| Material | Band gap (eV) |
|---|---|
| YbPd2Si2 | 0 |
| UIr2Si2 | 0 |
| Cu2Sn0.5Si0.5S3 | 1.4 |
| Ca2Al3Si4 | 0 |